Consider PbGa2S4, which has a band gap of 2.38 eV. GaInP2 is a semiconductor whose band gap is around 1.9 eV. With a band gap of about 2.1 eV, GaAs0.4P0.6 is a semiconductor. GaP0.5As0.5 has a 2.03 eV band gap. Ca2GeGa2S6O is known to have a band gap of about 3.15 eV. Nb5GaSn2 is metallic, so its band gap is 0 eV.